Table 4. Band gap of some solids
Material	Eg (eV)
YTiO3	1.0
lithium peroxide	3.0
Nd3WO6Cl3	3.66
BaZr0.8Sn0.2O3	4.5
chromium orthoniobate (CrNbO4)	2.39
LiLu(MoO4)2	3.58